Band-gap energy
- CePdAl3: 0 eV
- Al2Te3: 2.5 eV
- CuAlBr4: 4.39 eV
- Al2O3 (sapphire): 9.0 eV
- YbAlB4: 0 eV
- CaMg2AlN3: 3.54 eV
- Ti3Al: 0 eV
- CeFe2Al10: 0.06 eV
- Li3AlP2: 2.75 eV
- CePd2Al: 0 eV